## LiNbO3 (R3c, at 1550 nm, along c)
Lab-measured results
refractive index: 2.13

## NH4VO3 (Pbcm, powder, at 589 nm, least principal value)
Lab-measured results
refractive index: 1.828

## CsI (Pm-3m, at 500 nm, 297 K)
Lab-measured results
refractive index: 1.8063

## MgO (Fm-3m, at 589 nm)
Lab-measured results
refractive index: 1.735

## ZnO (P63mc, at 600 nm, along c)
Lab-measured results
refractive index: 2.0147

## K2Mg2S3O12 (P213, powder, at 589 nm)
Lab-measured results
refractive index: 1.535

## BaZrSi3O9 (P-6c2, at 589 nm, along c)
Lab-measured results
refractive index: 1.685

## Zn2SiO4 (R-3, powder, at 589 nm, along c)
Lab-measured results
refractive index: 1.719